[lab-measured] Mg2SiO4 (Pnma): Cubic lattice constant a of the spinel phase (ringwoodite, Fd-3m) of Mg2SiO4, recovered to ambient conditions: value = 8.0709 A
[lab-measured] Mg2SiO4 (Pnma): Tetrahedral Si-O bond length in the spinel phase (ringwoodite, Fd-3m) of Mg2SiO4, recovered to ambient conditions: value = 1.665 A
[lab-measured] CaIrO3 (Cmcm, powder): Lattice constant b (Cmcm, across the layers) under 7.95 GPa at room temperature, down from 9.8816 Å at zero pressure: value = 9.6931 A
[lab-measured] K2SnCl6 (P4/mnc): Measured lattice constant a of the cubic Fm-3m phase (conventional cell of four formula units), stable above 262 K; temperature of measurement not stated: value = 9.99 A
[lab-measured] Ir (Fm-3m, nanostructure): (111) lattice-plane spacing, by powder X-ray diffraction, of fcc Ir nanoparticles (about 2.5 nm) with 6 at.% of the Ir replaced by Ag; this is the spacing itself, not its change from pure Ir: value = 2.225 A
[lab-measured] Sn4Au (Ccce): Measured lattice constant a (in the layer plane) of AuSn4 described in the Aea2 structure (space group 41, layers stacked along c); the value itself, not a change from Ccce: value = 6.5124 A
[lab-measured] BaTiO3 (P4mm): Approximate off-centre displacement of substitutional Pb atoms from the ideal A (Ba) site in Pb-substituted BaTiO3 (magnitude): value = 0.15 A
[lab-measured] NaCl (Fm-3m, powder): Cubic lattice constant of CsCl-type NaCl at the transition pressure (about 300 kbar, room temperature), where rocksalt NaCl has 4.872 A: value = 2.997 A
[lab-measured] Bi2Te2S (R-3m, polycrystal): In-plane lattice constant of the sqrt7 x sqrt7 supercell (sqrt7 times the simple cell's a) of iodine-doped tetradymite Bi2(Te1.857S1.142)1-xIx at nominal x = 0.015, against 11.2198 A undoped: value = 11.214 A
[lab-measured] ZnS (F-43m): Cubic lattice constant of zinc-blende Zn1-xCoxS extrapolated to x = 1 (hypothetical sphalerite CoS, all Zn replaced by Co) from lattice constants measured on crystals with x up to about 0.285; it is the end point of the measured trend, not a measured compound: value = 5.343 A
[lab-measured] RuO2 (P42/mnm, powder): Distance from Co on the Ru site to its eight metal neighbours (Ru or Co) along the cell's body diagonals, in rutile RuO2 with 20% of the Ru replaced by Co (±0.01 Å): value = 3.52 A
[lab-measured] ZrGe2 (Cmcm, film): Mean first-shell Zr-Ge bond length (+/-0.02 A) in C49 Zr(Ge1-xSix)2 with a fraction x = 0.68 of the Ge replaced by Si: value = 2.8 A
[lab-measured] AlB2 (P6/mmm, powder, 298 K): Period c along [0001] at 298 K of the AlB2/MgB2 superlattice with one Al plane alternating with one Mg plane (n = 1, ordered MgAlB4; the doubled cell holds one AlB2 and one MgB2 layer): value = 6.7241 A
[lab-measured] MgCl2 (R-3m): In-plane lattice constant a of MgCl2 when it takes the 1T (CdI2-type, P-3m1) structure in place of R-3m, at ambient pressure: value = 3.641 A
[lab-measured] TiO2 (Pnma, (Pnma setting): Lattice constant a (Pnma setting) of cotunnite-type TiO2 compressed to 42 GPa; the value at that pressure, not a change: value = 5.1097 A
[lab-measured] SnO2 (Pa-3, powder): Cubic lattice constant a of pyrite-type (Pa-3) SnO2 held at 27.2 GPa, after laser heating (absolute value; it falls as pressure rises): value = 4.9151 A